Eg(Cd₄HgTe₅) = 1.05 eV. LiGa0.55In0.45Te2 has a band gap of 1.84 eV. The band gap of Ga2Se1.2Te1.8 is about 1.3 eV. Going from Cd₃In₂Te₆ to Sr₂ZnTeO₆, the band gap rises from 1.16 eV to 4.14 eV. Bi₂TeSe₂ has a band gap of about 0.25 eV. Cd0.9Be0.1Te is a semiconductor with a band gap of 1.72 eV. Sr₂CaTeO₆ has a band gap of 3.75 eV. What is the band gap of AgGaTe₂? It is around 1.32 eV. Mn₃TeO₆ exhibits a band gap of 2.6 eV.